CoS2 has no band gap: it is a metal.

CeCoGe2 has no band gap: it is a metal.

UCoGa is metallic, so its band gap is 0 eV.

What is the band gap of CeCo12B6? It has none, as it is a metal.